The bandgap of Li₂CdGeSe₄ is around 2.5 eV. The accepted value for the bandgap of KAgCdS₂ is 1.92 eV. CdSnSBr₂ is a semiconductor whose bandgap is 2.72 eV. Cadmium selenide's bandgap is around 1.74 eV.